CeV₂BiO₈ exhibits a band gap of 1.69 eV. The band gap of CeRh₂As₂ is 0 eV, as it is metallic. What is the band gap of Ce₄Se₃O₄? It is about 1.69 eV. CeCo₁₂B₆ is a metal (E_g = 0 eV). What is the band gap of CeIr₅? It has none, as it is a metal. CeNiSi₂ is metallic, so its band gap is 0 eV. Ce₂S₃ (E_g = 2.0 eV) is a semiconductor. For CeSb₂, the band gap is zero. CeIrSn is a metal (E_g = 0 eV). The band gap in KCeSe₄ amounts to 1.59 eV.